- NaF (Fm-3m, powder, 303 K): linear thermal expansion coefficient (lab-measured) 32.2 10⁻⁶/K
- IrSi (Pnma, powder, along c, 298 to 1373 K): linear thermal expansion coefficient (lab-measured) -0.73 10⁻⁶/K
- RbI (Fm-3m, 295 K): linear thermal expansion coefficient (lab-measured) 38 10⁻⁶/K
- CrSi2 (P6422, powder, in the basal plane, 295 to 800 K): linear thermal expansion coefficient (lab-measured) 14.58 10⁻⁶/K